YN is a semiconductor. Its band gap is 1.5 eV.

Another example is CsYSiS4, with a band gap of 3.8 eV.

For Ge2Y, the band gap is zero.

What is the band gap of Rh3Si5Y2? It has none, as it is a metal.

The band gap of Y2PdGe3 is 0 eV, as it is metallic.

Take the band gap of YZnAsO to be 1.9 eV.

Pb3Y is a metallic conductor, and has no band gap.

Going from YPdBi to Y4Si3S12, the band gap rises from 0.1 eV to 2.5 eV.

YTaN2O is a semiconductor whose band gap is 2.1 eV.